Experimental results

compound, source, value [muB]
"CrPO4 (Cmcm, powder, 5 K): Ordered magnetic moment per Cr3+ ion at 5 K in the antiferromagnetic cycloidal spiral state of beta-CrPO4 (moments in the (001) plane, antiparallel along the c-axis chains, spiral along [100] with period 3.07 a); uncertainty 0.10 muB", experimental, 2.55
"FePd3 (Pm-3m): Ordered magnetic moment on one Fe atom of L12-ordered (Pm-3m) FePd3, the unchanged phase; the chemically disordered fcc phase (A1, Fm-3m) has 2.98 muB in the same table", experimental, 3.1
"Fe3Se4 (C2/m, powder, 4.2 K): Magnitude of the ordered moment per Fe atom in the filled, vacancy-free Fe planes (nominal Fe3+ site, two per formula unit) of ferrimagnetic Fe3Se4 at 4.2 K; it is antiparallel to the moments in the vacancy-containing Fe planes", experimental, 2.27
"LiCrTe2 (P-3m1, powder, 1.8 K): Ordered moment per Cr atom at 1.8 K in the zero-field A-type antiferromagnetic state (spins along c, parallel within each (0001) plane and antiparallel between neighbouring planes, propagation vector (0 0 1/2))", experimental, 3.09
"Mn2AlB2 (Cmmm, powder, 3 K): Antiferromagnetic component (along b) of the canted ordered moment at 3 K, mean per Mn/Fe atom, with 77.2% of the Mn replaced by Fe", experimental, 0.54
"Sr2FeO4 (I4/mmm, powder, 1.8 K): Largest ordered moment per Fe atom (major axis of the spin ellipse, along [1-10]) in the elliptical cycloidal spiral with k = (0.137, 0.137, 0), at 1.8 K in zero field; best-fitting model, with spins in the ab plane", experimental, 3.46
"Ru (P63/mmc, film): Magnetic moment per magnetic Fe atom in hexagonal Fe/Ru superlattices, lying in the plane of the layers; four Fe atomic layers are magnetically inactive, and the Fe slabs couple antiferromagnetically through the Ru", experimental, 1.7
"Sr3NbFe3(SiO7)2 (P321, powder, 1.8 K): Ordered magnetic moment per Fe atom at 1.8 K in the antiferromagnetic state of Sr3NbFe3Si2O14, with moments at 120° to one another in the ab plane and winding as a helix along c (propagation vector (0, 0, 0.1398)); uncertainty 0.09 muB", experimental, 3.87
"YVO3 (Pnma, 85 K): Component along c (Pbnm axes, G-type antiferromagnetic) of the ordered V moment in the monoclinic P21/c (P21/b) phase at 85 K; the C-type components are 0.49 muB along a and 0.89 muB along b, against a total of 1.72 muB in the Pnma phase at 10 K", experimental, 0.3
"MnO2 (Fd-3m, powder): Ordered moment per Mn atom in the antiferromagnetic state of spinel-type λ-MnO2 (collinear model, propagation vector (1/2 1/2 1/2), 128 Mn per magnetic cell); uncertainty 0.09 muB", experimental, 2.78
"CrAsRh (P-62m, powder, 3.5 K): Ordered moment per Cr atom at 3.5 K in the noncollinear antiferromagnetic state of CrRhAs (propagation vector (1/3,1/3,1/2), moments in the ab plane, adjacent kagome layers antiparallel), refined with all Cr moments constrained to equal size; uncertainty 0.04 muB", experimental, 2.21
"Sb2Te3 (R-3m, 2 K): Saturation moment per Cr atom at 2 K in ferromagnetic Sb1.969Cr0.031Te3 (Cr content uncertain, x = 0.031 +/- 0.014)", experimental, 3.5
"GaFe3 (Fm-3m, 290 K): Ordered magnetic moment per Fe atom on the A and C sites (4 Fe and 4 Ga nearest neighbours, two per formula unit) of ferromagnetic D03 Fe3Ga at 290 K, parallel to the moment on the B site", experimental, 1.5
"La(CoP)2 (I4/mmm, powder): Ordered moment per Co atom in the collinear ferromagnetic state of LaCo2P2, with the moments perpendicular to c", experimental, 0.44
"MnSi (P213, 4.2 K): Saturated moment per Mn atom at 4.2 K under a hydrostatic pressure of 6.6 kbar (0.389 muB at ambient pressure)", experimental, 0.359
"Mn3GaC (Pm-3m, powder, 150 K): Ordered moment per Mn atom at 150 K in the antiferromagnetic state, in which Mn spins alternate in sign between successive (111) planes", experimental, 1.54
"Ni2GeO4 (Fd-3m, 11.5 K): Ordered moment per kagome-plane Ni at 11.5 K, between the two Néel transitions, where the ferromagnetic kagome (111) planes are stacked antiferromagnetically and the triangular-plane spins are still disordered (not a saturated value)", experimental, 1.3
"CrAs (Pnma, powder, 50 K): Ordered Cr moment in helimagnetic CrAs compressed by 0.6 GPa of hydrostatic pressure (not biaxial strain), at 50 K, refined with spins in the ac plane; 1.724 muB at ambient pressure and 4 K", experimental, 1.41
"MnGaGe (P4/nmm, 4.2 K): Saturation moment per Mn atom of ferromagnetic MnGaGe at 4.2 K, from the saturation magnetization", experimental, 1.66
"YVO3 (Pnma): Total ordered V moment in the C-type antiferromagnetic monoclinic P21/c (P21/a) phase, above its 77 K transition from Pnma (not a low-temperature saturation value): upper end of the reported range of 1.05 to 1.11 muB", experimental, 1.11
"La(MnGe)2 (I4/mmm, 2 K): Antiferromagnetic component (in the (001) plane) of the canted ordered Mn moment at 2 K in LaMn1.75Fe0.25Ge2, with 12.5% of the Mn replaced by Fe", experimental, 2.65
"CrAgSe2 (R3m, powder, 1.5 K): Ordered moment per Cr atom at 1.5 K in zero field, in the antiferromagnetic ground state (long-period in-plane cycloid, nearly ferromagnetic Cr planes stacked antiparallel along c, k = (0.037, 0.037, 3/2))", experimental, 2.53
"YVO3 (Pnma, 85 K): Component along a (Pbnm axes, C-type antiferromagnetic) of the ordered V moment in the monoclinic P21/c (P21/b) phase at 85 K; the other components are 0.89 muB along b and 0.30 muB along c, against a total of 1.72 muB in the Pnma phase at 10 K", experimental, 0.49
"CoBr2 (P-3m1): Ordered moment per Co atom in the antiferromagnetic state of CoBr2 (ferromagnetic Co planes alternating in sign along c, moments lying in the plane)", experimental, 2.8